The band gap of USb is 0 eV, as it is metallic. E_g(Ca6Sb0.94Bi1.06N2) = 1.1 eV. Cu3SbSe3 (E_g = 0.95 eV) is a semiconductor. BaFe4Sb12 is a metallic conductor, and has no band gap.